Table 7. Band gap of some solids
Material	$E_g$ (eV)
magnesium ditantalate (MgTa2O6)	4.28
Zn0.95Mg0.05O	3.26
trimagnesium diantimonide (Mg3Sb2)	0.82
magnesium telluride (MgTe)	3.5